barium yttrium niobate (Ba2YNbO6)
Band gap: 3.8 eV

yttrium niobate (YNbO4)
Band gap: 4.4 eV

calcia
Band gap: 7.0 eV

Ca2InSbO6
Band gap: 4.5 eV

dysprosium(III) oxide
Band gap: 5.0 eV

SrLa2Ti3O10
Band gap: 3.14 eV